SnS0.4Se1.6
Forbidden gap: 1.41 eV

Pb9Sb22S42
Forbidden gap: 1.48 eV

CdDy2S4
Forbidden gap: 2.5 eV

GeS0.63Se0.37
Forbidden gap: 1.42 eV

BaTiS3
Forbidden gap: 0.3 eV

GdMo6S8
Forbidden gap: 0 eV